For Bi1.1Sb0.9Te2S, E_g = 0.36 eV. For TaSSe, the band gap is zero. Cu0.8Ag0.2In5S8 possesses a band gap of 1.34 eV. The band gap of Yb2S3 (2.38 eV) is narrower than that of Ce6Si4S17 (2.56 eV). Another example is ZnS0.7O0.3, with a band gap of around 3.1 eV. The accepted value for the band gap of Cd2Hg2Br2S2 is 2.41 eV. What is the band gap of Na3Cu4S4? It has none, as it is a metal. For Cd(LuS2)2, the band gap is around 2.5 eV. Consider SnP2S6, which has a band gap of around 2.3 eV.